Values from experiment

## Cu12Sb4S13 (I-43m, 298 K)
Experimental results
standard entropy: 1090 J/(mol K)

## BiI3 (R-3, 298.15 K)
Experimental results
standard entropy: 225 J/(mol K)

## NaBO2 (R-3c, 298.15 K)
Experimental results
standard entropy: 74 J/(mol K)

## SbSeI (Pnma, 298 K)
Experimental results
standard entropy: 155 J/(mol K)

## LiFePO4 (Pnma, powder, 298.15 K)
Experimental results
standard entropy: 131 J/(mol K)

## NiSi (Pnma, 298.15 K)
Experimental results
standard entropy: 48 J/(mol K)

## MnF2 (P42/mnm, 298.15 K)
Experimental results
standard entropy: 92 J/(mol K)

## CoTe2 (Pnnm, 298.15 K)
Experimental results
standard entropy: 114 J/(mol K)